Going from Sr₂SnS₃F₂ to strontium bromide iodide, the energy gap rises from 3.06 eV to 5.7 eV. Sr₂MnGe₂OS₆ and SrGe₂O₃S₂ have energy gaps of 3.2 and 3.73 eV, respectively. The energy gap of Sr₂CaMoO₆ (2.7 eV) is narrower than that of SrMnGe₂O₆ (3.39 eV). The energy gap in Sr₂GeSe₄ amounts to around 2.0 eV. The energy gap of SrAlGe is 0 eV, as it is metallic. Another example is Sr₂GaO₃CuS, with an energy gap of 2.43 eV. With an energy gap of 3.13 eV, Sr₂CdGe₂OS₆ is a wide-gap material.